For CuAlBrCl3, Eg = 4.39 eV. The bandgap is 2.4 eV in CuGa3S5, against 1.3 eV in Cu2ZnSn0.8Si0.2Se4. The accepted value for the bandgap of Cu3GdS3 is around 1.62 eV. CuSSe has a bandgap of 0 eV. It is a metal. The bandgap in K2Cu2ThS4 amounts to 2.17 eV. Another example is Cu3HoS3, with a bandgap of 1.65 eV. The bandgap of CuCrSnSe4 (0.5 eV) is narrower than that of Cu0.75Ag0.2InTe2 (0.93 eV). Copper (Cu) has no bandgap: it is a metal.